Rubidium telluride is a wide-gap material with a band gap of around 3.3 eV.

RbHg has no band gap: it is a metal.

The conduction band of RbSb lies 0.88 eV above its valence band.

For RbZn2BBr2O3, E_g = 5.79 eV.

For Rb2Au2Cd2S4, E_g = 2.81 eV.

Take the band gap of rubidium bromide (RbBr) to be 7.4 eV.

It takes approximately 2.62 eV to lift an electron across the band gap of Rb3Bi2Br9.

Take the band gap of K3Rb3Zn4Sn3Se13 to be approximately 2.6 eV.

With a band gap of around 2.48 eV, Rb3Sb2Br9 is a semiconductor.

RbNdTa2O7 possesses a band gap of 4.54 eV.